Table 1. Bandgap of some solids
Material	Eg (eV)
dysprosium niobate	4.93
DyMn2O5	1.78
DyMo6Se8	0
Dy4O4Se3	1.32